Table 7. Band gap of some solids
Material	$E_g$ (eV)
La4FeSb2S10	1.0
FeAsS	0.78
Ca2FeOsO6	1.2
Sr2FeNbO6	2.06
Lu(FeGe)2	0
LuFe2O4	0.5